Band gap
- erbium (Er): 0 eV
- Eu3Ag2Ge2Se8: 2.0 eV
- EuZrS3: 1.09 eV
- europium(II) selenide (EuSe): 1.8 eV
- KEuPSe4: 1.88 eV
- europium(II) telluride: 2.0 eV
- Eu4O4Se3: 1.26 eV
- europium: 0 eV
- europium dihydride (EuH2): 1.85 eV
- EuCu2SnSe4: 1.55 eV